Table 6. Band gap of some solids
Material	Eg (eV)
NaVO₃	3.1
CdSiO₃	5.1
Tm₂O₃	5.4
Pb₃Nb₄O₁₃	2.95